Gap
- Sn3PO5F: 3.62 eV
- Al0.25Ga0.25In0.5P: 2.25 eV